The band gap in MgGeO3 amounts to about 5.68 eV. BaHgGeSe4 is a semiconductor. Its band gap is 2.49 eV. Na2ZnGe2S6 is characterized by a band gap of 3.25 eV. Ge0.825Sn0.175 is a narrow-gap material. Its band gap is around 0.38 eV.